GdFe2BiO6
Bandgap: 1.8 eV

Gd4GaSbS9
Bandgap: 2.41 eV

gadolinium aluminium garnet
Bandgap: 5.87 eV

gadolinium titanate (Gd2Ti2O7)
Bandgap: 3.5 eV